Band gap
- La4Ti3O12: 3.9 eV
- titanium diselenide: 0.08 eV
- Ti2Te2P: 0 eV
- Re24Ti5: 0 eV
- Y0.667Cu3Ti4O12: 1.8 eV
- Ti0.25Zr0.75: 0 eV
- SrTi(PO4)2: 3.6 eV
- Ti4Ir2O: 0 eV
- titanium (Ti): 0 eV
- V0.3333TiS2: 0 eV